How wide is the gap in Cs2SnI5.28Br0.72? It's 1.29 eV.

TiNi2Sn is metallic, so its gap is 0 eV.

Li2SnS3 is known to have a gap of 2.38 eV.

With a gap of 4.42 eV, Rb2SnCl6 is a wide-gap material.